Some typical values of the band-gap energy are 1.41 eV for Gd₂CuO₄ and 3.2 eV for CuCrO₂.